TlPb2Br3I2
Forbidden gap: 2.53 eV

Tl2GeS3
Forbidden gap: 2.3 eV